| Material | Gap (eV) |
|---|---|
| Pt2SnU2 | 0 |
| UPt2Si2 | 0 |
| LaPt3Si | 0 |
| platinum manganese | 0 |